Ge₃Rh₅ is a metallic conductor, and has no band gap. Ge₁₀Rh₄Y₅ has no band gap: it is a metal. Rhodium ditelluride has no band gap: it is a metal. BiRhO₃ is characterized by a band gap of 1.3 eV. The band gap of RhGe₄ is 0 eV, as it is metallic. Zr₄Rh₂O is a metal, with no band gap.